Reported measurements

CoO (Fm-3m) | measured | unit cell a = 4.263 Å, 9.68 Å³ per atom
La4FeSb2S10 (Pbcm, 293 K) | measured | unit cell a = 15.066 Å, b = 7.59 Å, c = 13.341 Å, 22.43 Å³ per atom
Nb3O7F (Cmmm, powder) | measured | unit cell a = 20.693 Å, b = 3.839 Å, c = 3.938 Å
AgVOAsO4 (P21/c, powder, monoclinic) | measured | unit cell a = 6.712 Å, b = 8.849 Å, c = 7.285 Å
Ag8GeS6 (Pna21) | measured | unit cell a = 15.147 Å, b = 7.469 Å, c = 10.584 Å
K2CO3 (P21/c) | measured | unit cell a = 5.64 Å, b = 9.831 Å, c = 6.834 Å
Hf3Cd3AgF20 (P63/m) | measured | unit cell a = 10.48 Å, c = 8.326 Å, 14.67 Å³ per atom
YbSiAu (Imm2) | measured | unit cell a = 4.397 Å, b = 7.023 Å, c = 7.572 Å, 19.49 Å³ per atom
C3H20Cl2N2O5Pt (P-1, 150 K) | measured | unit cell a = 6.197 Å, b = 8.163 Å, c = 12.978 Å
Ca2Fe2O5 (Pnma, powder, 295 K) | measured | unit cell b = 14.767 Å
ThNiSi (I41md, polycrystal) | measured | unit cell a = 4.07 Å, c = 14.09 Å
CaTi4(CoO4)3 (Im-3, powder) | measured | unit cell a = 7.44 Å
H11C6S7N (Pna21, 293 K) | measured | unit cell a = 12.099 Å, b = 7.654 Å, c = 14.849 Å, 13.75 Å³ per atom
YTaO4 (P2/c, powder) | measured | unit cell b = 5.445 Å
Li0.985Ag0.015CeSO (P4/nmm, 298 K) | measured | unit cell a = 3.982 Å, c = 8.704 Å
TmCuZnAs2 (P-3m1) | measured | unit cell a = 4.077 Å, c = 6.648 Å
La1.85Ba0.15CuO4 (Cmce, 90 K) | measured | unit cell b = 13.243 Å
ZrCuSn2 (P4/nmm) | measured | unit cell a = 4.135 Å
Ti5.016Si2.664Al0.32 (P63/mcm) | measured | unit cell a = 7.476 Å, c = 5.163 Å
CeAsO4F (Pnma, 120 K) | measured | unit cell a = 8.657 Å, b = 7.051 Å, c = 6.573 Å, 14.33 Å³ per atom
La2Ti2O7 (P21, powder) | measured | unit cell a = 7.809 Å, b = 5.546 Å, c = 13.014 Å
NbC0.62N0.36 (Fm-3m) | measured | unit cell a = 4.453 Å
Al2SiO4F2 (Pnma, 298 K) | measured | unit cell a = 8.826 Å, b = 8.378 Å, c = 4.66 Å, 9.57 Å³ per atom
RbNdNb2O7 (Ima2, powder, n=2 Dion-Jacobson layered perovskite, polar orthorhombic I2cm, I2cm setting, 300 K) | measured | unit cell a = 5.442 Å, b = 5.43 Å, c = 21.963 Å